Experimental results

Cu2GeSe3 (Imm2, polycrystal, 670 K): Solubility limit of S on the Se sites at 670 K, given as the lowest Cu2GeSe3 content at which the Cu2GeSe3-Cu2GeS3 alloy stays a single orthorhombic phase (so up to 22% of the Se can be replaced by S) by measurement -> value 78 mol% Cu2GeSe3